Monocalcium ferrite (CaFe2O4) is a semiconductor with a band gap of 1.9 eV.

Another example is YNMO, with a band gap of approximately 1.68 eV.

It takes 2.65 eV to lift an electron across the band gap of Mn(SbO2)2.

Another example is lead selenite (PbSeO3), with a band gap of 3.17 eV.